formula, source, unit cell
"C7H2Br3N (P21/m, 173 K)", lab-measured, 16.62 Å³ per atom
SmCrO3 (Pm-3m), lab-measured, "a = 3.86 Å, 11.50 Å³ per atom"
Cs2PdI2Br4 (I4/mmm), lab-measured, "a = 8.49 Å, c = 9.085 Å, 36.38 Å³ per atom"
NaLaMgWO6 (C2/m), lab-measured, 12.05 Å³ per atom
Fe2(SeO3)3 (P63/m), lab-measured, "a = 7.872 Å, c = 7.326 Å"
"Tl2TeBr6 (P4/mnc, powder)", lab-measured, c = 10.682 Å
Mo3S7Cl4 (P21/c), lab-measured, 23.80 Å³ per atom
EuZn2Ge2 (P4/nmm), lab-measured, "a = 4.309 Å, c = 10.793 Å"
NaSbTe2 (Fm-3m), lab-measured, a = 6.317 Å
"RbGdS2 (R-3m, 293 K)", lab-measured, "a = 4.11 Å, c = 22.9 Å, 27.92 Å³ per atom"
"La2LiMoO6 (P21/c, powder, 299.7 K)", lab-measured, "a = 5.594 Å, b = 5.692 Å"
Cs3Sc2Cl9 (R-3c), lab-measured, "a = 12.704 Å, c = 18.109 Å, 30.13 Å³ per atom"
BaGd2CoO5 (Immm), lab-measured, "a = 3.77 Å, b = 5.86 Å, c = 11.62 Å, 14.26 Å³ per atom"
"Lu2O2S (P-3m1, powder)", lab-measured, c = 6.489 Å
"N2H8CuC3O4 (P21/c, 100 K)", lab-measured, 8.81 Å³ per atom
Ba3ScInCu2S2O5 (I4/mmm), lab-measured, a = 4.168 Å